CrSbS3 possesses a band gap of about 0.9 eV.

The band gap of Rb3Cu8S6 is 0 eV, as it is metallic.

The accepted value for the band gap of Cu2SrGeS4 is 2.8 eV.

In2S3 is a semiconductor with a band gap of 2.0 eV.